The accepted value for the band gap of dicobalt trioxide is approximately 1.8 eV. What is the band gap of CoSn? It has none, as it is a metal. Cobalt metal (Co) has a band gap of 0 eV. It is a metal. EuCo₂P₂ is a metallic conductor, and has no band gap.